Measured properties

[experimental] Ti2O3 (R-3c): Spin-glass freezing temperature (low-frequency limit) of the V-induced local moments in (Ti1-xVx)2O3 with x = 0.10, i.e. 10% of Ti replaced by V; undoped Ti2O3 is a nonmagnetic spin-singlet insulator: value = 2.9 K
[experimental] Mn2In2O7 (Fd-3m, powder): Curie-Weiss temperature of pyrochlore In2Mn2O7 (positive means net ferromagnetic Mn-Mn exchange; the sample orders ferromagnetically at 120 K), as quoted from Raju et al. 1994: value = 150 K
[experimental] NbSe2 (P63/mmc): Charge-density-wave ordering temperature of the bulk crystal (thick limit of a series over number of layers; it rises as the sheet is thinned): value = 36 K
[experimental] LaCrGe3 (P63/mmc): Temperature of long-range ferromagnetic ordering (first-order transition) under about 1.9 GPa of hydrostatic pressure, not biaxial strain: lowered to about 40 K from about 90 K at ambient pressure: value = 40 K
[experimental] Sr2MnGe2O7 (P-421m, powder): Néel temperature (long-range antiferromagnetic order of Mn2+) of Sr2MnGe2S6O, in which S replaces 6 of every 7 O atoms of Sr2MnGe2O7; it is raised from 4.4 K in the unsubstituted oxide: value = 15.5 K
[experimental] GdTiO3 (Pnma, film, 20 nm): Ferrimagnetic Curie temperature (approximate) of a 20 nm GdTiO3 film, about the same as the bulk's: value = 30 K
[experimental] CoB (Pnma): Ferromagnetic Curie temperature of Co0.5Mn0.5B, that is CoB with 50% of the Co replaced by Mn: value = 414 K
[experimental] U(SiPd)2 (I4/mmm): Neel temperature (onset of incommensurate antiferromagnetic order from the paramagnet) under in-plane uniaxial (not biaxial) compressive stress of up to 0.8 GPa along [010]; unchanged from its zero-stress value of 132 K: value = 132 K
[experimental] TiCoO3 (R-3, polycrystal): Antiferromagnetic ordering (Néel) temperature of CoTiO3 with 95% of the Co replaced by Ni (38 K with no Ni): value = 23 K
[experimental] KTaO3 (Pm-3m, film, 9.3 nm): Ferroelectric ordering temperature below which KTaO3 held at 2.1% in-plane compressive strain on SrTiO3(001) is in the polar tetragonal P4mm phase (unstrained KTaO3 stays cubic Pm-3m and paraelectric): value = 475 K
[experimental] TiH2 (Fm-3m): Critical temperature of the apparently second-order structural transition of titanium dihydride (TiH1.99) at ambient pressure: the cubic fluorite phase is stable above it and distorts to the tetragonal ZrH2-type (I4/mmm) phase on cooling below it: value = 310 K
[experimental] UCoGa (P-62m): Ferromagnetic Curie temperature (approximate) under 6 GPa of hydrostatic pressure (compression, not biaxial strain), down from 48 K at ambient pressure: value = 30 K
[experimental] CrTe2 (P-3m1): Curie temperature of bulk 1T-CrTe2, below which the Cr spins order ferromagnetically (all parallel, easy plane perpendicular to c): value = 318 K
[experimental] VO2 (P42/mnm, film, 10 nm, (001) face): Temperature of the metal-insulator transition (rutile metal above, V-V dimerised monoclinic insulator below) of 10 nm thick VO2(001) films strained to TiO2(001); the same from 7 to 10 nm, and the reference for thinner films: value = 293 K
[experimental] Cr2CuSe4 (Fd-3m, powder): Ferromagnetic Curie temperature (±10 K) of CuCr2Se4 with 75% of the Cu replaced by Zn, down from 436 K without Zn: value = 380 K
[experimental] Mn3Sn (P63/mmc, polycrystal): Curie temperature (ferromagnetic to paramagnetic) of Mn2.1Fe0.9Sn, with 30% of the Mn replaced by Fe: value = 272 K
[experimental] Cr (Im-3m): Néel temperature of commensurate spin-density-wave antiferromagnetic order in Cr with 15.3 at.% Re, from the anomaly in electrical resistance: value = 585 K
[experimental] RbNiCl3 (P63/mmc): Separation TN1 - TN2 between the upper and lower antiferromagnetic ordering (Neel) temperatures of RbNiCl3 with 5% of the Ni replaced by Co; Co widens it, from about 0.14 K in the pure crystal (TN1 = 11.25 K, TN2 = 11.11 K): value = 9 K
[experimental] Li (P63/mmc): Martensite start temperature Ms, at which bcc Li alloyed with 12 at.% Mg begins to transform spontaneously to the faulted hcp structure on cooling (uncertainty 10 K). Adding Mg raises Ms above that of pure Li, and this is the maximum over composition: value = 130 K
[experimental] Nb3Sn (Pm-3n, film): Superconducting ordering temperature of a co-evaporated Nb3Sn film with 1.5 at% Ga, up from 17.8 K in the undoped film of the same series: value = 18 K
[experimental] Co2B (I4/mcm, polycrystal): Ferromagnetic Curie temperature with Mn replacing 5% of the Co (Co1.9Mn0.1B), up from 420 K in undoped Co2B: value = 449 K
[experimental] TiC (Fm-3m): Measured critical (consolute) temperature of the miscibility gap in rock-salt Ti1-xHfxC, at a TiC mole fraction of 0.55 (x = 0.45); below it the solid solution unmixes into Ti-rich and Hf-rich carbides: value = 2133 K
[experimental] Sc(MnSn)6 (P6/mmm, powder): Néel temperature of ScMn6Sn6, below which it orders antiferromagnetically as an incommensurate flat spiral of ferromagnetic (001) Mn-Sn-Sn-Mn sheets stacked along c: value = 384 K
[experimental] TaPbSe2 (P-6m2): Resistive superconducting transition temperature of PbTaSe2 in its ambient P-6m2 phase under hydrostatic pressures from 0 to 0.21 GPa, over which it barely changes (approximate): value = 3.9 K
[experimental] Ni2GeO4 (Fd-3m): Upper Néel temperature TN1, below which the kagome (111) planes of Ni order ferromagnetically within a plane and antiferromagnetically between planes, k = (1/2,1/2,1/2), while the triangular-plane spins stay disordered: value = 12.1 K
[experimental] AlVFe2 (Fm-3m, polycrystal): Curie temperature (plus or minus 3 K) of the weak itinerant ferromagnetic order that appears in Al-deficient Fe2VAl0.95 (nominal), in which excess Fe and V atoms fill about 5% of the Al sites as Fe-on-Al and V-on-Al antisites; stoichiometric Fe2VAl is non-magnetic: value = 33 K
[experimental] Co2B (I4/mcm): Curie temperature of Co2B, below which the Co moments order ferromagnetically: value = 426 K
[experimental] Cr2NiO4 (Fd-3m, powder): Temperature at which the transverse Cr moments order antiferromagnetically within the ferrimagnetic state of undoped NiCr2O4 (spinel orthorhombically distorted at this temperature), the reference for Cu substitution on the Ni site, which raises it: value = 24 K
[experimental] LaGaO3 (Pnma, powder): Temperature of the first-order orthorhombic (Pbnm, below) to rhombohedral (R-3c, above) transition of LaGaO3 with no Al, the reference sample of a series in which replacing Ga by Al lowers the transition: value = 430.1 K
[experimental] V2Ni3O8 (Cmce): Neel temperature (incommensurate antiferromagnetic order) of Ni3V2O8 with a nominal 7% of the Ni (not V) replaced by Co; unchanged from the 9.1 K of the undoped crystal: value = 9.1 K
[experimental] NaBH4 (P42/nmc, powder): Temperature of the BH4 orientational order-disorder transition of NaBH4 at ambient pressure, between the ordered tetragonal phase (below) and the orientationally disordered face-centred cubic phase (above): value = 189.9 K